Reported measurements

formula	value (measured) [1e5 erg/cm3]
Fe (Im-3m, film): First-order cubic magnetocrystalline anisotropy constant K1 of bcc Fe with 5 wt% (1.6 at.%) Ta, lowered from 4.8e5 erg/cm3 in a pure Fe film of the same study (positive K1 means <100> easy axes)	4.4